Band gap
- tantalum pentoxide (Ta2O5): 4.0 eV
- AgBiSeO: 0.95 eV
- ZnFe4CoO8: 1.31 eV
- cerous oxide (Ce2O3): 2.4 eV